| Material | Band gap (eV) |
|---|---|
| thallium arsenic selenide | 1.3 |
| thallium pentasulfide | 1.5 |
| TlPb2Br0.5I4.5 | 2.39 |
| Tl0.8In0.8Sn0.2Se2 | 1.79 |
| Tl2Sn(AsSe3)2 | 1.08 |
| Tl2CdGeSe4 | 1.71 |
| TlNi2Se2 | 0 |
| thulium monotelluride (TmTe) | 0.3 |
| Tm2Fe3Si5 | 0 |
| TmNiSb | 0.26 |